The bandgap of CsPb₂Cl₅ is around 4.27 eV.

Pb0.8Sn0.2S possesses a bandgap of approximately 1.22 eV.

With a bandgap of 3.54 eV, Sb₂PbO₆ is a wide-gap material.

AgPbSbS₃ is known to have a bandgap of around 1.5 eV.